Some typical values of the band gap are 2.6 eV for Si₆O₃H₆, 8.0 eV for benzene (C₆H₆), 4.24 eV for C₁₆H₂₂Cl₆F₂N₂Sn, 1.85 eV for europium(II) hydride (EuH₂), 0 eV for titanium hydride and 3.76 eV for Cu₆Ge₆O₂₄H₁₂.